| Compound | $E_g$ (eV) |
|---|---|
| AgI (wurtzite) | 3.0 |
| lanthanum oxyiodide (LaOI) | 4.82 |